How wide is the band gap in Ba3SiO? It's around 0.62 eV. BaGa2SiS6 is a wide-gap material with a band gap of 3.75 eV. What is the band gap of BaRh2P2? It has none, as it is a metal. It takes approximately 4.46 eV to lift an electron across the band gap of Ba2GdSbO6.